Gap
- Nb3Se12I: 0.2 eV
- lutetium(III) iodide: 4.2 eV
- AgH3C4IN: 2.92 eV
- copper monoiodide (CuI): 3.0 eV
- NaAu(IO3)4: 2.6 eV
- Cs2Sn2Br3I3: 1.56 eV
- Cs3Cu2I5: 3.8 eV
- C8H22N2OBi2I8: 1.91 eV
- arsenic triiodide: 2.08 eV
- antimony telluroiodide (SbTeI): 1.28 eV